Copper diselenide (CuSe2) is a metal, with no band gap. Cu2.95SbSe4 is a narrow-gap material with a band gap of about 0.29 eV. Cu3AsSe4 (I-42m) has a 0.88 eV band gap. With a band gap of about 1.9 eV, CuRhO2 is a semiconductor.